The band gap in cadmium tin arsenide (CdSnAs2) amounts to around 0.26 eV.

The band gap of lanthanum tristannide (LaSn3) is 0 eV, as it is metallic.

Copper magnesium tin sulfide is a semiconductor with a band gap of 1.6 eV.

BaSn5 is a metal, with no band gap.